Reported measurements

Measurements on VB2 (P6/mmm, powder, in the basal plane, 300 K) yield a linear thermal expansion coefficient of 4.7 10⁻⁶/K. By experiment, one obtains for Ag2F (P-3m1, powder, 295 K) a linear thermal expansion coefficient of 23 10⁻⁶/K. Measurements on Nb2AsC (P63/mmc, powder, in the basal plane, 298 to 1073 K) yield a linear thermal expansion coefficient of 2.9 10⁻⁶/K. Measurements on Mg2Si (Fm-3m, 300 K) yield a linear thermal expansion coefficient of 11.5 10⁻⁶/K. By experiment, one obtains for ScHO2 (Pnma, 295 to 700 K) a linear thermal expansion coefficient of 10.4 10⁻⁶/K. By experiment, one obtains for Yb4Hf3O12 (R-3, 295 to 1473 K) a linear thermal expansion coefficient of 7.64 10⁻⁶/K. By experiment, one obtains for Bi2Te3 (R-3m, along c, 295 K) a linear thermal expansion coefficient of 21 10⁻⁶/K. Measurements on Bi1.9Te0.1LuO4.05Cl (P4/mmm, doped, tetragonal Sillen phase, in the basal plane, 298 to 973 K) yield a linear thermal expansion coefficient of 14.98 10⁻⁶/K.